Bandgap
- RuTi: 0 eV
- CaLa2Ti3O10: 3.4 eV
- K2TiCu2S4: 2.04 eV
- barium titanate: 3.22 eV
- Cu3TiO4: 2.15 eV
- Ti75Ta25: 0 eV
- RbTiPO5: 3.35 eV
- bismuth titanate niobate: 3.1 eV
- Ti0.993V0.007O2: 3.18 eV
- Ti0.99Sn0.01O2: 3.32 eV